The accepted value for the gap of Pb2P2S6 is around 2.57 eV. Co(SiP)3 has a gap of approximately 1.46 eV.